The band gap is 1.44 eV for CuPb13Sb7S24, 1.05 eV for PbSnS2, 0.2 eV for PbBi2Te4, 3.91 eV for CsPb2Cl1.77Br3.23, 2.47 eV for CsPbBr2.1Cl0.9 and 1.92 eV for PbBi2O6.